Reported measurements

When Sr2IrO4 (I41/acd, surface, layered perovskite, K2NiF4 type, scanning tunnelling spectroscopy, 77 K) is measured, the band gap is 0.7 eV.
Researchers measured ZnO (P63mc, powder, diffuse reflectance) and found that its band gap is 3.24 eV.